ThIrSi has no bandgap: it is a metal. LaIr₂Si₂ has a bandgap of 0 eV. It is a metal. YSi is metallic, so its bandgap is 0 eV. Consider Ge0.8Si0.2, which has a bandgap of 0.86 eV. The bandgap of VSi₂ is 0 eV, as it is metallic. Ca₂Si₅N₈ is characterized by a bandgap of approximately 4.96 eV. What is the bandgap of SrCdSiS₄? It is around 3.61 eV. Os₂Si₃ is a semiconductor whose bandgap is approximately 2.3 eV. The bandgap in MgSiO₃ amounts to around 8.8 eV. The conduction band of Be₃Al₂Si₆O₁₈ lies approximately 8.9 eV above its valence band.